Table 7. Gap of some solids
Material	Eg (eV)
Nb3Rh	0
CeRhSi2	0
Rh2P	0
Rh5Y	0
RhTa	0
La2Rh3Ge5	0
LaRh2	0
Mo0.8Rh0.2	0
PRhTa	0
YRh4B4	0